The band gap of NaI is 5.9 eV. Take the band gap of Tl4CdI6 to be 2.8 eV. Cs2TeI6 (E_g = 1.5 eV) is a semiconductor. BiOI's band gap is around 1.79 eV. Consider C22H18NPCuI, which has a band gap of 2.3 eV. BiI is characterized by a band gap of 0.14 eV. CsSnIBr2's band gap is approximately 1.65 eV. Ag0.65Bi0.45I2 (E_g = 1.5 eV) is a semiconductor. Cs4PbI6 has a wider band gap (3.38 eV) than Cs2NaScI6 (3.1 eV).